TmIn3 is a metallic conductor, and has no band gap. TmNiSb's band gap is approximately 0.26 eV. What is the band gap of TmMo6Se8? It has none, as it is a metal. How wide is the band gap in CsCdTmTe3? It's approximately 2.01 eV.